Another example is Cu3TaS4, with a bandgap of approximately 2.75 eV.

Another example is Cu2GeS1.2Se1.8, with a bandgap of 1.26 eV.

CsYbZnS3 is a semiconductor. Its bandgap is 2.61 eV.

WS2 is characterized by a bandgap of 1.35 eV.